Measured properties

Ba2YCu3O7 (Pmmm) | experimental | unit cell a = 3.82 Å, b = 3.88 Å, c = 11.662 Å, 13.30 Å³ per atom
C14H5F5 (P-1, 160 K) | experimental | unit cell 11.82 Å³ per atom
HoAu4 (I4/m) | experimental | unit cell a = 6.653 Å, c = 4.174 Å, 18.48 Å³ per atom
CaH6C2O7 (P-1) | experimental | unit cell 10.11 Å³ per atom
C10H7BrClNO (P-1, 291 K) | experimental | unit cell 12.22 Å³ per atom
ThRe4Si2 (Pnnm) | experimental | unit cell a = 7.294 Å, b = 15.5 Å, c = 4.124 Å, 16.65 Å³ per atom
Nb2As0.5S0.5C (P63/mmc, 293 K) | experimental | unit cell a = 3.314 Å, c = 11.717 Å
C20H8N2S4 (P21/c, 173.1 K) | experimental | unit cell a = 11.247 Å, b = 5.014 Å
C12H30Cl6MnN2O2 (C2/c, 103 K) | experimental | unit cell 10.61 Å³ per atom
Cs2KYF6 (Fm-3m) | experimental | unit cell a = 9.445 Å, 21.06 Å³ per atom
TiSe2 (P-3m1, powder) | experimental | unit cell a = 3.536 Å, c = 6.021 Å
MgCoO2 (Fm-3m) | experimental | unit cell a = 4.237 Å
(CH3NH3)2WCl6 (R-3m, 298 K) | experimental | unit cell c = 21.975 Å
BH3 (P21/c) | experimental | unit cell 9.92 Å³ per atom
C16H10N4O2 (P212121, 293 K) | experimental | unit cell a = 7.382 Å, b = 7.604 Å, c = 23.245 Å
C2H3O2 (P21/c, 260 K) | experimental | unit cell 8.82 Å³ per atom
C12H22CoO6 (P-1, 295 K) | experimental | unit cell 9.69 Å³ per atom
Fe0.25Mn0.25Cd0.25In0.17PSe3 (R-3, trigonal layered MPX3, hexagonal setting, 300 K) | experimental | unit cell a = 6.38 Å, c = 20 Å
CsCd0.995Bi0.005Cl3 (P63/mmc, doped, hexagonal perovskite) | experimental | unit cell a = 7.418 Å, c = 18.39 Å
RbNa2Fe3P4ClO14 (C2/c, 293 K) | experimental | unit cell 12.99 Å³ per atom
AlHO2 (Pmn21, 295 K) | experimental | unit cell b = 4.227 Å
Rb3TlF6 (I4/mmm) | experimental | unit cell a = 6.53 Å, c = 9.43 Å, 20.11 Å³ per atom
LiCa4B3N6 (Im-3m) | experimental | unit cell a = 7.115 Å, 12.86 Å³ per atom
La3MnBi5 (P63/mcm, 193 K) | experimental | unit cell a = 9.714 Å, c = 6.488 Å
PbFeBO4 (Pnma) | experimental | unit cell a = 7.009 Å, b = 5.941 Å, c = 8.334 Å
Sb2Os (Pnnm) | experimental | unit cell a = 5.912 Å, b = 6.653 Å, c = 3.196 Å, 20.95 Å³ per atom
DyHg (Pm-3m) | experimental | unit cell a = 3.676 Å, 24.84 Å³ per atom
C11H24N2O4 (P1, 150 K) | experimental | unit cell 8.18 Å³ per atom
MoO2 (P21/c, monoclinic) | experimental | unit cell a = 5.611 Å, b = 4.856 Å, c = 5.628 Å
CuC3ON7H (P21/c, 296 K) | experimental | unit cell 11.84 Å³ per atom
CsAg5Se3 (P42/mnm) | experimental | unit cell a = 14.083 Å, c = 4.41 Å
TbZrSb (I4/mmm, powder) | experimental | unit cell a = 4.251 Å